For yttrium titanium oxysulfide (Y₂Ti₂O₅S₂), the energy gap is around 1.9 eV. What is the energy gap of TiRh₃? It has none, as it is a metal. It takes around 3.2 eV to lift an electron across the energy gap of Sr₃Ti₂O₇. For Ti₃Bi, the energy gap is zero. For V0.3333TiS2, the energy gap is zero. The energy gap in titanium(III) oxide chloride (TiOCl) amounts to approximately 1.8 eV. Bismuth pyrotitanate has a 3.0 eV energy gap. For titanium, the energy gap is zero. Ti0.99Sn0.01O2 possesses an energy gap of 3.32 eV. Another example is BaLa₂Ti₃O₁₀, with an energy gap of 3.33 eV.